The band gap of CeSb is 0 eV, as it is metallic.

For Ce₂S₃, Eg = 2.0 eV.

Ce₂Sn₅ is metallic, so its band gap is 0 eV.

Ce has a band gap of 0 eV. It is a metal.

Consider Ce₂TeO₂, which has a band gap of 2.1 eV.

The conduction band of CeV₂BiO₈ lies 1.69 eV above its valence band.